Laboratory data

formula	value (lab-measured) [K]
Cr4InCuSe8 (F-43m, powder): Spin-glass-like freezing temperature of the Cr spins in CuInCr4Se8 (about 15 K, frequency dependent); neutron diffraction finds no long-range magnetic order down to 0.25 K	15
Ti2CuS4 (Fd-3m): Ferromagnetic Curie temperature of spinel CuCr1.7Ti0.3S4 (85% of the Ti in CuTi2S4 replaced by Cr)	285
SrFeO3 (Pm-3m): Approximate spin-glass freezing temperature of SrFeO3 with half of the Fe replaced at random by Ru (SrFe0.5Ru0.5O3, a perovskite slightly distorted from cubic), taken where the 57Fe Mössbauer hyperfine pattern collapses on warming; there is no long-range magnetic order	60
InCo3N (Pm-3m, powder): Freezing temperature (about 10 K) of the spin-glass-like state of cubic antiperovskite InNCo3; field-cooled and zero-field-cooled magnetization and the decay of the remanence point to glassy freezing of the spins, and no long-range ferromagnetic or antiferromagnetic order is reported	10
Mn2AlB2 (Cmmm): Néel temperature (antiferromagnetic order) with 13% of the Mn replaced by Fe	340
LiTaO3 (R3c, powder): Ferroelectric Curie temperature of stoichiometric LiTaO3 with no Nb, the reference point of a series in which Nb replaces Ta	966
CoB (Pnma): Ferromagnetic Curie temperature of CoB with 90% of the Co replaced by Mn	537
LaSi2Ru3 (P6/mmm): Approximate onset temperature of the secondary (1/6,0,0) charge-order superstructure, which stays nearly unchanged under hydrostatic pressure from ambient up to about 12.5 GPa	80
Cr (Im-3m): Fall in the Néel temperature (antiferromagnetic spin-density-wave order) of Cr on adding 1 at.% Mo; positive means lower than in pure Cr	17
NiPS3 (C2/m, nanostructure, 2 layers): Néel temperature (in-plane zigzag antiferromagnetic order) of a 2-layer NiPS3 sheet; lower than the 157 K of a thick flake in the same study	121
NaFeAs (P4/nmm): Néel temperature of collinear (stripe) antiferromagnetic order in a slightly Na-deficient NaFeAs crystal (about 1.5% Na vacancies, as refined on the companion powder)	37
CuGeO3 (Pmma): Spin-Peierls (spin-singlet dimerisation) transition temperature of CuGeO3 with 2.1% of the Cu (not Ge) replaced by Zn; about 14 K undoped	10.2
CrAsRh (P-62m, powder): Néel temperature of CrRhAs, below which the paramagnet orders as a noncollinear in-plane antiferromagnet with propagation vector (1/3,1/3,1/2)	149
Cr (Im-3m): Néel temperature (spin-density-wave antiferromagnetic order) of bulk Cr with 6.4 at.% Co; pure Cr orders at 311 K	290
Fe2O3 (R-3c, film, 19 nm, (0001) face): Morin temperature (canted easy-plane antiferromagnet above, easy-axis antiferromagnet below) of a 19 nm thick (0001) hematite film, in a 100 mT in-plane field; lower than about 205 K for an 89 nm film grown the same way and 263 K for the bulk	125
NaFeAs (P4/nmm): Temperature of the tetragonal-to-orthorhombic structural transition on cooling, with 1.0% of the Fe in NaFeAs replaced by Co (down from 52 K in undoped crystals of the same study)	47
CrGaCo2 (Fm-3m, polycrystal): Ferromagnetic Curie temperature with all the Cr of L21 Co2CrGa replaced by Fe, i.e. Co2FeGa (up from 495 K without Fe)	1093
Ga2FeS4 (P-3m1, in the basal plane): Curie-Weiss temperature of FeGa2S4 with the field in the Fe planes, fitted over 200-350 K; negative means that the net Fe-Fe exchange is antiferromagnetic, so parallel spins are unfavourable	-151
LuMn6Sn6 (P6/mmm): Néel temperature, to antiferromagnetic order that becomes a flat spiral below room temperature	353
Mn3NiN (Pm-3m, powder): Néel temperature (non-collinear antiferromagnetic order) at zero strain: the cubic polycrystalline target (a = 3.8805 A) that is the reference for the biaxially strained films	235
GdMnSi (P4/nmm, polycrystal): Curie temperature of ferrimagnetic order (Gd and Mn sublattices antiparallel) in unsubstituted GdMnSi, the x = 0 point of the series GdMn1-xFexSi	316
FeSe (P63/mmc, nanostructure, 2.9 nm, (001) face): Néel temperature (antiferromagnetic order) of free-standing, ligand-capped NiAs-type FeSe nanosheets 2.9 nm thick with (001) faces	553
CrAgSe2 (R3m, polycrystal): Néel temperature (antiferromagnetic, cycloidal order of the Cr3+ spins) of AgCrSe2 with 3% of the Ag replaced by Cu; unchanged from the 52 K of undoped AgCrSe2 measured in the same work	52
Fe3Si (Fm-3m): Ferromagnetic Curie temperature of Fe3-xMnxSi with x = 1 Mn in place of Fe, down from 803 K in Fe3Si	200